The valence and conduction bands of Ag8SnSe6 are separated by 0.82 eV. The valence and conduction bands of AgGaGeS4 are separated by about 2.8 eV. AgBiTe2 ($E_g$ = 0.3 eV) is a narrow-gap material. AgAl0.2Ga0.8O2's band gap is 2.31 eV. For Ag2BaGeSe4, $E_g$ = 1.57 eV. For AgInO2, the band gap is around 1.92 eV. With a band gap of approximately 2.2 eV, La5Ti2AgS5O7 is a semiconductor. UAgCu4 has no band gap: it is a metal. AgTe has a band gap of about 0.73 eV. Ag2GeO3 possesses a band gap of 1.8 eV.